Sr₂CaMoO₆
Gap: 2.7 eV

ReO₃
Gap: 0 eV

C₈H₂₂N₂O₂₀
Gap: 4.01 eV

V₂PO₅
Gap: 0.48 eV

Bi₂FeCrO₆
Gap: 1.5 eV

LaHfO₂N
Gap: 3.35 eV